Pd3Ag2S has no bandgap: it is a metal. EuPdIn has a bandgap of 0 eV. It is a metal. It takes approximately 0.08 eV to lift an electron across the bandgap of GdPdBi. Cu3Pd is a metal, with no bandgap. Te2Pd is a metallic conductor, and has no bandgap. The bandgap of TaPdTe5 is 0 eV, as it is metallic. BaPd2As2 is a metallic conductor, and has no bandgap. Yttrium palladium borocarbide (YPd2B2C) is a metal, with no bandgap. Ca3Pd4Bi8 is metallic, so its bandgap is 0 eV. What is the bandgap of Zr4Pd2O? It has none, as it is a metal.